The energy gap of CdTe is around 1.48 eV. Cd3Mg is a metal, with no energy gap. What is the energy gap of CdTl2Se4? It is 0.84 eV. Another example is Zn0.97Cd0.03Se, with an energy gap of around 2.66 eV. CdSnSBr2 is a semiconductor whose energy gap is 2.72 eV. CdFe2O4 is a semiconductor whose energy gap is 2.3 eV. Cs2CdSn3Se8 has an energy gap of 2.16 eV. Cd2P3Cl has a 1.87 eV energy gap. Another example is CdBr2, with an energy gap of 4.5 eV. Take the energy gap of CdSb to be about 0.45 eV.